Take the band gap of Ga0.999Eu0.001N to be approximately 3.39 eV. Eu2CuO4 is characterized by a band gap of around 1.7 eV. The conduction band of europium sulfide (EuS) lies 1.65 eV above its valence band. Be13Eu is a metal (E_g = 0 eV).